| compound | saturation moment per atom [μB], lab-measured |
|---|---|
| MnCoGe (Pnma, polycrystal, 5 K) | 1.4 |
| VP0.5O2.5 (C2/c, 2 K) | 0.068 |
| CePd2As2 (I4/mmm, tetragonal ThCr2Si2-type, 2 K) | 0.4 |
| MgFe2O4 (Fd-3m, nanostructure, 5 K) | 0.13 |
| Co2HfAl (Fm-3m) | 0.2 |
| MnCo1.8Ir0.2Si (Fm-3m, 1.8 K) | 1.3 |
| PrFe4As12 (Im-3, filled skutterudite, LaFe4P12 type, 2 K) | 0.14 |
| YCo4Ga (P6/mmm, 4 K) | 0.72 |